Reported measurements

- FeSe2 (Pnnm): unit cell (experimental) a = 4.8 Å, b = 5.78 Å, c = 3.59 Å, 16.6 Å³ per atom
- Dy2PdGe6 (Cmce, polycrystal): unit cell (experimental) a = 8.14 Å, b = 8.02 Å, c = 21.45 Å
- LaAl2 (Fd-3m): unit cell (experimental) a = 8.15 Å
- CsGe (P-43n, 296 K): unit cell (experimental) a = 13.65 Å, 39.8 Å³ per atom